| Crystal | E_g (eV) |
|---|---|
| Li₅AlSe₄ | 3.65 |
| LiAl | 0 |
| Be₃Al₂Si₆O₁₈ | 8.9 |
| AlN | 6.2 |
| FeGa2.634Al0.366 | 0.4 |
| AlPtU | 0 |